bismuth(I) bromide
Band gap: 0.22 eV

tin(II) bromide
Band gap: 3.4 eV

CsCu2Br3
Band gap: 3.89 eV

Cs3Bi2Br4.44I4.56
Band gap: 2.13 eV